Table 7. Band gap of some solids
Material	E_g (eV)
Cu₃SbSe₃	0.95
cuprous chromite	3.2